For rubidium hexabromotellurate, the energy gap is 2.19 eV. Rb₃Bi₂Br₉ is characterized by an energy gap of about 2.62 eV. The accepted value for the energy gap of tin dibromide (SnBr₂) is 3.4 eV. For rubidium germanium tribromide (RbGeBr₃), E_g = 2.74 eV.